Experimental results

[experimental] Ti2O3 (R-3c): Solubility limit of Mg in corundum Ti2O3 below 1000 degC: the Mg content y in MgyTi2-yO3 at the Ti2O3-rich edge of the Ti2O3-MgTiO3 miscibility gap, which extends from Mg0.4Ti1.6O3 (20% of the cations Mg) to Mg0.9Ti1.1O3; at high temperature the solid solution is extensive: value = 0.4 Mg atoms per M2O3 formula unit